Ga4B2O9 ($E_g$ = 4.46 eV) is a wide-gap material.

The conduction band of Ba3Y4O9 lies around 5.59 eV above its valence band.

Consider BaSi2O2N2, which has a forbidden gap of approximately 6.6 eV.

MnO2 (β) is a narrow-gap material with a forbidden gap of around 0.26 eV.